Thoria (ThO2) is an insulator with a band gap of 5.75 eV.

BiOBr0.375I0.625 is a semiconductor. Its band gap is 1.76 eV.

Pr2TeO2 is characterized by a band gap of around 2.6 eV.

The conduction band of tetratitanium heptaoxide lies 0.25 eV above its valence band.